Values from experiment

## SrAl4 (I4/mmm): Wave vector eta of the incommensurate charge-density-wave lattice modulation q = (0, 0, eta) in SrAl4 with 45% of Sr replaced by Ba, up from 0.097 in undoped SrAl4
Lab-measured results
value: 0.21 reciprocal lattice units (2 pi/c)